With a bandgap of about 4.0 eV, Li4WO5 is a wide-gap material. It takes 2.56 eV to lift an electron across the bandgap of Bi2Mo0.94W0.06O6.